Bi4ClI3O4
Band gap: 1.81 eV

Bi0.5Y0.5VO4
Band gap: 2.7 eV

SrBiClO2
Band gap: 3.5 eV

BiRu
Band gap: 0 eV

EuV2BiO8
Band gap: 2.64 eV

Bi4Rh
Band gap: 0 eV